CoPS possesses a band gap of 0.4 eV.

CoGa3 is a metallic conductor, and has no band gap.

LuGa5Co is metallic, so its band gap is 0 eV.

CoCl2's band gap is 3.35 eV.

The conduction band of CoSb2 lies 0.17 eV above its valence band.

CoS2 has no band gap: it is a metal.